In(PO3)3 possesses a band gap of around 5.6 eV. Ti2In5 is a metal, with no band gap. Take the band gap of In1.6Ga0.4HgSe4 to be around 1.69 eV. In0.14Ga0.86Sb possesses a band gap of about 0.55 eV.